The gap of SnS1.2Se0.8 is around 1.71 eV. For Cu₃BiS₃, the gap is 1.2 eV.